Cu₂MgSiS₄
Gap: 3.2 eV

MgSnN₂
Gap: 2.3 eV

Hg₂Mg
Gap: 0 eV

Mg₃(VO₄)₂
Gap: 3.85 eV

MgYb₂S₄
Gap: 2.5 eV

MgF₂
Gap: 12.2 eV

MgDy₂S₄
Gap: 2.38 eV

Mg₃P₂
Gap: 1.6 eV

MgZn₃Te₄
Gap: 2.4 eV

Mg3Sb1.4Bi0.6
Gap: 0.27 eV